Experimental results

When Cs0.79Li0.21Ru4O8 (I4/m) is measured, the unit cell is a = 10.09 Å, c = 3.12 Å.
Researchers measured Mn2Sb0.9Sn0.1 (P4/nmm) and found that its unit cell is a = 4.08 Å, c = 6.57 Å.
When Sr3CuPtO6 (C2/c, 293 K) is measured, the unit cell is 13.8 Å³ per atom.
When GdAu3Al7 (R-3c, 295 K) is measured, the unit cell is c = 20.95 Å.
Researchers measured BaFe2As2 (Fmmm, powder, orthorhombic low-temperature phase, 20 K) and found that its unit cell is a = 5.61 Å, b = 5.57 Å, c = 12.95 Å.
Researchers measured Al2Si4O11 (P-1) and found that its unit cell is 13.0 Å³ per atom.
When CoH11C5SNO7 (P21/c, 293 K) is measured, the unit cell is 9.4 Å³ per atom.
When Co0.95Ni0.05MnSi (Pnma, orthorhombic Pnma, 300 K) is measured, the unit cell is a = 5.86 Å, b = 3.69 Å, c = 6.86 Å.
When Nb5Ni (Fd-3m) is measured, the unit cell is a = 11.64 Å, 16.4 Å³ per atom.
When C9H9BiBr3S2 (P-1, 100 K) is measured, the unit cell is 14.9 Å³ per atom.
When Ti5AlSn2 (I4/mcm) is measured, the unit cell is a = 10.55 Å, c = 5.24 Å.
When NiH12Cl2O6 (C2/m, 4 K) is measured, the unit cell is 9.4 Å³ per atom.